Laboratory data

As measured, Ge3Pb5O11 (P3, 298 K) is found to have an elastic constant C44 of 22.4 GPa.
PbSe (Fm-3m, 300 K) was studied experimentally, and its elastic constant C44 equals 15.9 GPa.
MnSi (P213, B20 cubic, 6.5 K) was studied experimentally, and its elastic constant C44 equals 126 GPa.
As measured, CuAu4 (Fm-3m) is found to have an elastic constant C44 of 47.5 GPa.
AlN (P63mc, film) was studied experimentally, and its elastic constant C44 equals 124 GPa.
As measured, NaCl (Fm-3m, 300 K) is found to have an elastic constant C44 of 12.66 GPa.
TiN (Fm-3m, film) was studied experimentally, and its elastic constant C44 equals 163 GPa.
As measured, SrF2 (Fm-3m, 300 K) is found to have an elastic constant C44 of 29.93 GPa.